The energy gap of LuGa₃ is 0 eV, as it is metallic.

Lu₃NbO₇ (Eg = 3.8 eV) is a wide-gap material.

LuBi is a metal (Eg = 0 eV).

LiCl possesses an energy gap of 9.4 eV.

Going from Li₃Bi to LiInSe₂, the energy gap rises from 0.7 eV to 2.86 eV.

LiMgN is a wide-gap material. Its energy gap is 3.3 eV.

LiGaS₂ has a 4.15 eV energy gap.

The energy gap of Li₂ZnGeS₄ is approximately 4.07 eV.

How wide is the energy gap in LiZnP? It's approximately 2.04 eV.